| Compound | Eg (eV) |
|---|---|
| ZrAl2 | 0 |
| CuAl0.75Ga0.25O2 | 3.17 |
| CeAl3Ni2 | 0 |
| Al0.08In1.92Se3 | 1.8 |